Forbidden gap
- Cu2CdSiS4: 2.45 eV
- Cu2GeS3: 1.59 eV
- ZrS2: 1.68 eV
- Ag2BaSnS4: 1.88 eV
- HgSb4S8: 1.68 eV
- Tb4GaSbS9: 2.44 eV